Measured properties

composition, source, value [muB per Cr]
"Cr2CuSe4 (Fd-3m, powder, 5 K): Net saturation magnetisation per Cr atom at 5 K of Zn-free CuCr2Se4, the reference for the series with Cu replaced by Zn", lab-measured, 2.2
"LaCrGe3 (P63/mmc, powder, 1.7 K): Ordered moment per Cr atom in the ferromagnetic state at 1.7 K, refined with the moments canted 32 degrees from c", lab-measured, 1.31
"LaCrGe3 (P63/mmc, powder, 20 K): Ordered moment per Cr atom in the collinear ferromagnetic state (moments along c) at 20 K", lab-measured, 1.24